Consider SrGeOSe2, which has an energy gap of 3.16 eV. Dicobalt germanide (Co2Ge) is a metal, with no energy gap. Ge0.914Sn0.086 has an energy gap of 0.59 eV. For Ho(FeGe)2, the energy gap is zero. CeRhGe3 is a metallic conductor, and has no energy gap. Mg0.375Mn0.625GeN2 is a semiconductor whose energy gap is around 2.7 eV.